Laboratory data

- CsYZnSe3 (Cmcm, (001) face, optical): band gap (lab-measured) 2.29 eV
- Bi2Te3 (R-3m, ceramic, rhombohedral, FTIR optical absorption, 300 K): band gap (lab-measured) 0.14 eV
- HgCr2Se4 (Fd-3m, optical absorption edge at liquid helium temperature, 4.2 K): band gap (lab-measured) 0.27 eV
- FeSb2 (Pnnm, marcasite, electrical resistivity): band gap (lab-measured) 0.03 eV
- Be0.34Zn0.66Se (F-43m, photoluminescence, 10 K): band gap (lab-measured) 3.63 eV
- DyNiSb (F-43m, quoted experiment): band gap (lab-measured) 0.13 eV
- WSe2 (P63/mmc, optical absorption and photoresponse, 295 K): band gap (lab-measured) 1.35 eV
- SnS2 (P-3m1, 2H polytype, hexagonal layered, FTIR optical absorption, 300 K): band gap (lab-measured) 2.25 eV
- Cu7GeSe5I (F-43m, powder, cubic argyrodite, diffuse reflection, 300 K): band gap (lab-measured) 1.33 eV
- Zn1.002Te0.970Sb0.028 (F-43m, film, optical transmission): band gap (lab-measured) 2.2 eV
- Xe (Fm-3m, Wannier fit to the exciton series in reflectivity, 6 K): band gap (lab-measured) 9.3 eV
- Cs3Sb2I9 (P-3m1, powder, layered polymorph, UV-vis reflectance): band gap (lab-measured) 1.95 eV
- CsPbBr2.4Cl0.6 (Pnma, diffuse reflectance): band gap (lab-measured) 2.41 eV
- Al2O3 (R-3c, XPS valence edge plus core-level electron energy loss onset): band gap (lab-measured) 9.6 eV
- GaN (P63mc, film, optical transmittance, 295 K): band gap (lab-measured) 3.33 eV
- KEuGeS4 (P21): band gap (lab-measured) 1.71 eV